Some typical values of the band gap are 4.75 eV for ZnI2, 3.1 eV for Cs2NaScI6, 1.0 eV for NbI5 and 1.5 eV for Cs2TeI6.